Table 4. Band gap of some solids
Material	E_g (eV)
Al1.04In0.96P2	2.3
NaMnPO4	5.18
SrSnP	0
Rb4Pb(PSe4)2	2.22
Pd3P	0
Rb2InP2S7	3.23